Values from experiment

Experiment gives H6C5N3Cl (P21/c, 293 K) a unit cell of 10.92 Å³ per atom.
Experiments find that Na5SnP3 (P21/c) has a unit cell of 23.00 Å³ per atom.
Experiments find that TbNi4Fe (P6/mmm, hexagonal CaCu5-type (paper writes MgCu5 type), 300 K) has a unit cell of a = 4.922 Å, c = 4.001 Å.
Experiment gives MnCr2S4 (Fd-3m) a unit cell of a = 10.11 Å, 18.45 Å³ per atom.
Experiments find that KMnCuS2 (I4/mmm) has a unit cell of c = 13.297 Å.
Experiment gives MoHC2O3Cl6 (P-1, 100 K) a unit cell of 19.58 Å³ per atom.
Experiment gives BaFe12O19 (P63/mmc, M-type hexaferrite (magnetoplumbite)) a unit cell of a = 5.895 Å.
Experiment gives Na4Al3Si3ClO12 (P-43n, 331 K) a unit cell of a = 8.889 Å, 15.27 Å³ per atom.
Experiments find that Si3Mo5 (I4/mcm) has a unit cell of a = 9.62 Å, c = 4.9 Å, 14.17 Å³ per atom.
Experiments find that C28H16F6PS4 (P-421c, 298 K) has a unit cell of a = 13.49 Å, c = 6.734 Å, 11.14 Å³ per atom.
Experiments find that Gd3Fe5O12 (Ia-3d) has a unit cell of a = 12.47 Å, 12.12 Å³ per atom.
Experiments find that Pr3Si2S8Br (C2/c) has a unit cell of 23.20 Å³ per atom.
Experiment gives H7AuC6NCl3O (P21/c, 298 K) a unit cell of 13.19 Å³ per atom.
Experiment gives K2TeClF5 (P21/c) a unit cell of 19.96 Å³ per atom.
Experiments find that Cu2CdGeS0.4Se3.6 (I-42m) has a unit cell of a = 5.721 Å, c = 10.994 Å.
Experiment gives BaFe2As2 (I4/mmm, tetragonal ThCr2Si2-type, cell in orthorhombic Fmmm notation, 250 K) a unit cell of a = 5.583 Å, c = 12.947 Å.